CsTl0.84Cl3 is known to have a band gap of 2.5 eV. Going from CsCdTmTe3 to Cs2SnCl5.6Br0.4, the band gap rises from 2.01 eV to 3.87 eV. For CsCuS6, the band gap is 2.2 eV.